Table 6. Bandgap of some solids
Material	Eg (eV)
Ba5(BO3)3F	5.3
CH6BF4N3	6.42